Band gap
- Tl2Mn2O7: 1.6 eV
- Tl2TeI6: 1.47 eV
- HgTlS2: 1.28 eV
- thallic oxide: 1.4 eV